For Zn2Mo3O8, E_g = 1.9 eV.

How wide is the band gap in ZnMoO4? It's 3.22 eV.

For ScV0.6P0.4O4, E_g = 3.2 eV.

CrO3 has a band gap of 2.0 eV.